Laboratory data

| compound | value [wt%], lab-measured |
|---|---|
| Fe2B (I4/mcm, polycrystal): Solubility limit of carbon in Fe2B: the greatest carbon content (about 0.55 wt%) found by EDX inside the Fe2(B,C) phase of cast boron-rich Fe-B-C alloys; with more carbon, free graphite appears | 0.55 |